The band gap of SrAlSi is 0 eV, as it is metallic. SrPt2Bi2 has a band gap of 0 eV. It is a metal. Consider Sr2Ni0.4Zn0.6TeO6, which has a band gap of approximately 3.86 eV. The band gap of SrRbFe4As4 is 0 eV, as it is metallic. SrFBiS2 has a 1.07 eV band gap. Take the band gap of K2SrTa2O7 to be about 3.8 eV. The band gap of Sr3Ti2O7 is 3.2 eV. For Rh2Sr, the band gap is zero. How wide is the band gap in SrZnSnSe4? It's around 2.14 eV. What is the band gap of SrIrO3? It has none, as it is a metal.